Reported measurements

Researchers measured Fe0.96Ir0.04Si (P213, doped, cubic B20, 300 K) and found that its unit cell is a = 4.5 Å.